Reported measurements

formula, source, unit cell
"ScFeGe (P-62m, powder, 2 K)", experimental, "a = 6.532 Å, c = 3.874 Å"
MgSnAu (F-43m), experimental, "a = 6.41 Å, 21.95 Å³ per atom"
TbMn6Ge6 (P6/mmm), experimental, "a = 5.232 Å, c = 8.169 Å"
"B4PbO7 (Pmn21, 293 K)", experimental, "a = 10.86 Å, b = 4.463 Å, c = 4.251 Å, 8.58 Å³ per atom"
Er5Si4 (Pnma), experimental, "a = 7.284 Å, b = 14.363 Å, c = 7.594 Å, 22.07 Å³ per atom"
Nb3Ir (Pm-3n), experimental, "a = 5.131 Å, 16.89 Å³ per atom"
"CeNi4Mn (F-43m, powder, cubic MgCu4Sn-type, 17 K)", experimental, a = 6.971 Å
RbCd4As3 (R-3m), experimental, c = 37.104 Å
"N2H16FeC6P2O6 (P-1, 183 K)", experimental, 9.87 Å³ per atom
Cu2SnS3 (F-43m), experimental, a = 5.432 Å
Cu2H6Pb5CS3O21 (Pmn21), experimental, "a = 20.085 Å, b = 7.141 Å, c = 6.563 Å, 12.39 Å³ per atom"
Rb2Gd4Cu4S9 (C2/m), experimental, 22.10 Å³ per atom
"Tl4CdI6 (P4/mnc, 293 K)", experimental, "a = 9.232 Å, c = 9.601 Å, 37.20 Å³ per atom"
"Mg0.985Fe0.015B2 (P6/mmm, 295 K)", experimental, "a = 3.084 Å, c = 3.519 Å"
"Cs4CoMoC8N8Cl3 (P21/c, 90 K)", experimental, 21.19 Å³ per atom
La3InC (Pm-3m), experimental, a = 5.197 Å
"MnH6SO6 (P212121, 295 K)", experimental, "a = 5.632 Å, b = 9.558 Å, c = 9.758 Å, 9.38 Å³ per atom"
"Sm2Mn3Cu9P7 (P-6, 173 K)", experimental, "a = 9.636 Å, c = 3.819 Å, 14.62 Å³ per atom"
YBi2BrO4 (P4/mmm), experimental, "a = 3.868 Å, c = 9.144 Å, 17.10 Å³ per atom"
"NbBr4 (C2/m, powder, 298 K)", experimental, c = 8.612 Å
InBiO3 (Pnma), experimental, "a = 5.955 Å, b = 8.386 Å, c = 5.602 Å, 13.99 Å³ per atom"
AlAgS2 (P3m1), experimental, "a = 3.5 Å, c = 6.84 Å, 18.14 Å³ per atom"
"Sr2InO3CuS (P4/nmm, powder)", experimental, a = 4.092 Å
Ba3ZnSb2O9 (P63/mmc), experimental, "a = 5.854 Å, c = 14.45 Å, 14.29 Å³ per atom"